The accepted value for the forbidden gap of Bi2Fe4O9 is 2.1 eV.

How wide is the forbidden gap in strontium monoxide? It's 5.8 eV.

CsBa2Nb3O10 is a wide-gap material. Its forbidden gap is 3.25 eV.

The valence and conduction bands of dilithium peroxide are separated by around 3.0 eV.

Uranous oxide (UO2) is known to have a forbidden gap of about 2.1 eV.

Take the forbidden gap of lithium indium oxide to be about 4.0 eV.